What is the band gap of Ga2Mo2C? It has none, as it is a metal.

Fe3C is a metal, with no band gap.

What is the band gap of Y2FeC4? It has none, as it is a metal.

The band gap of Cr2GaC is 0 eV, as it is metallic.